SiO2 (P41212): Slope with hydrostatic pressure, at zero pressure, of the Si-O-Si angle of alpha-cristobalite divided by its ambient value of 146.49 degrees; negative means the angle closes under pressure by measurement -> value -0.039 1/GPa